Reported measurements

Q: What unit cell has been measured for CuH4C2S2N2O2 (Pnma, 295 K)?
A: a = 13.962 Å, b = 6.009 Å, c = 8.877 Å, 14.32 Å³ per atom.

Task: give the experimental result for Sr4CoRe2O12 (R-3m, powder, 295 K).
Answer: unit cell c = 26.738 Å

Task: give the experimental result for NbSbF10 (P-1).
Answer: unit cell 15.69 Å³ per atom

Q: What unit cell has been measured for GaN (P63mc, wurtzite)?
A: a = 3.19 Å, c = 5.185 Å.

Q: What unit cell has been measured for La0.9Y0.1TaO2N (Imma, orthorhombic perovskite, Imma setting)?
A: a = 5.709 Å, b = 8.056 Å, c = 5.732 Å.

Task: give the experimental result for LaSn3 (Pm-3m).
Answer: unit cell a = 4.769 Å

Q: What unit cell has been measured for WS2 (P63/mmc, powder)?
A: c = 12.352 Å.

Q: What unit cell has been measured for Co23B6 (Fm-3m)?
A: a = 10.462 Å.

Q: What unit cell has been measured for H4C2SN4 (P21/c, 298 K)?
A: 10.84 Å³ per atom.

Q: What unit cell has been measured for P4S5 (P21/m)?
A: 23.20 Å³ per atom.

Task: give the experimental result for Cd4Al6SO12 (I-43m, powder).
Answer: unit cell a = 8.82 Å

Task: give the experimental result for KI (Fm-3m).
Answer: unit cell a = 7.049 Å, 43.78 Å³ per atom

Task: give the experimental result for COCl2 (P21/c).
Answer: unit cell 20.43 Å³ per atom

Q: What unit cell has been measured for TiOCl (Pmmn, powder, orthorhombic layered, 293 K)?
A: a = 3.789 Å.

Q: What unit cell has been measured for TeH10C4S2Br4 (P1, 120 K)?
A: 15.81 Å³ per atom.

Q: What unit cell has been measured for Sr3Sc2Cu2S2O5 (I4/mmm, powder)?
A: a = 4.07 Å, c = 26.02 Å.

Task: give the experimental result for EuC4O7N3H6 (P3221, 293 K).
Answer: unit cell a = 8.674 Å, c = 9.796 Å, 10.13 Å³ per atom

Q: What unit cell has been measured for K7TaAs4 (Pmn21)?
A: a = 10.173 Å, b = 9.155 Å, c = 8.305 Å, 32.23 Å³ per atom.

Task: give the experimental result for PrRu4As12 (Im-3).
Answer: unit cell a = 8.496 Å

Task: give the experimental result for U2Ni2Sn (P4/mbm).
Answer: unit cell a = 7.263 Å

Q: What unit cell has been measured for Ca2PI (R-3m)?
A: a = 4.31 Å.

Task: give the experimental result for LaAlH6 (R-3m, powder).
Answer: unit cell a = 6.527 Å, c = 6.321 Å

Q: What unit cell has been measured for TlCrSe2 (R3m)?
A: a = 3.7 Å, c = 22.68 Å.

Q: What unit cell has been measured for Cu3PS1.89Se2.11 (Pmn21)?
A: a = 7.503 Å, b = 6.495 Å, c = 6.217 Å.

Task: give the experimental result for C4H3Cl2NS (P21/c, 293 K).
Answer: unit cell a = 4.243 Å, b = 17.151 Å, c = 9.164 Å

Task: give the experimental result for KRuF6 (R-3, powder).
Answer: unit cell a = 7.465 Å

Task: give the experimental result for YFeCo (Fd-3m).
Answer: unit cell a = 7.312 Å

Task: give the experimental result for Eu2Au6Al3 (R-3c).
Answer: unit cell a = 8.38 Å, c = 21.771 Å

Task: give the experimental result for La2MnGaO6 (Pnma, 295 K).
Answer: unit cell a = 5.511 Å, b = 7.805 Å, c = 5.529 Å

Q: What unit cell has been measured for C38H16O4 (P-1, 100 K)?
A: a = 3.798 Å, b = 16.829 Å, c = 26.367 Å.

Q: What unit cell has been measured for LuB2 (P6/mmm, powder, hexagonal AlB2 type)?
A: a = 3.239 Å, c = 3.694 Å.

Task: give the experimental result for MnWN2 (P63mc, powder).
Answer: unit cell c = 10.957 Å